[measured] In (I4/mmm, by positron annihilation): vacancy formation energy = 0.55 eV